InP (F-43m): Interaction parameter Omega of the InP-GaP solid solution at x = 0.5, with mixing enthalpy = Omega x(1-x) per mole of cation-anion pairs (positive means endothermic); indirect, from measured liquidus and solidus lines, third of four quoted determinations by measurement -> value 3.575 kcal/mol